What is the bandgap of Nb3Se5Cl7? It is about 1.49 eV.

Hf0.75Nb0.25 has a bandgap of 0 eV. It is a metal.

Na0.5Bi2.5Nb2O9 has a 3.46 eV bandgap.

For HoNbO4, the bandgap is 4.93 eV.